Laboratory data

| formula | electron affinity [eV], lab-measured |
|---|---|
| GaAs (F-43m, (110) face) | 4.14 |